Cu0.75Ag0.2InTe2 and AgMnO2 have band gaps of 0.93 and 1.43 eV, respectively.